Sc₅Si₃ is a metal (Eg = 0 eV). Take the band gap of europium(II) orthosilicate to be 2.5 eV.